Researchers measured TbTaO4 (P2/c, powder, for Tb, 1.5 K) and found that its ordered moment is 8.17 μB.

Researchers measured LaMnSbO (P4/nmm, at about 2 K, by neutron diffraction, on a powder, for Mn) and found that its ordered moment is 3.45 μB.

Researchers measured SrFeAsF (Cmme, powder, orthorhombic low-temperature phase, for Fe, 2 K) and found that its ordered moment is 0.58 μB.

Researchers measured CeCoGe (P4/nmm, powder, for Ce, 1.5 K) and found that its ordered moment is 0.38 μB.

Researchers measured Ba2YRuO6 (Fm-3m, powder, for Ru, 5 K) and found that its ordered moment is 2.56 μB.

Researchers measured Ba2MnMoO6 (Fm-3m, powder, for Mn, 1.5 K) and found that its ordered moment is 3.87 μB.

When NdMnAsO (P4/nmm, at 1.6 K, by neutron diffraction, on a powder, for Mn) is measured, the ordered moment is 3.72 μB.

Researchers measured Zr(FeGe)6 (P6/mmm, powder, for Fe, 2 K) and found that its ordered moment is 1.96 μB.

Researchers measured Co2Ti0.2V0.8Al (Fm-3m, for Co) and found that its ordered moment is 0.97 μB.

Researchers measured Ce0.86Mn7.14O12 (C2/m, for Mn, 1.5 K) and found that its ordered moment is 3.03 μB.

Researchers measured U2Pd2Sn (P4/mbm, for U, 10 K) and found that its ordered moment is 2 μB.

Researchers measured NdMg2 (Fd-3m, powder, for Nd) and found that its ordered moment is 2.05 μB.